HgBi2S4 has a 1.41 eV band gap. E_g(ZnS) = 3.67 eV.